Laboratory data

[lab-measured] Zn (P63/mmc): Volume change of the zinc crystal per Zn self-interstitial (dumbbell), assuming a vacancy relaxation of -0.6 atomic volumes; positive means expansion: value = 3.6 atomic volumes